The band gap of Cu2.09Zn1.06Ge0.95Se4 (1.31 eV) is narrower than that of zinc molybdenum oxide (3.22 eV).

LaZn has no band gap: it is a metal.

BaZn(SeO3)2 exhibits a band gap of 3.8 eV.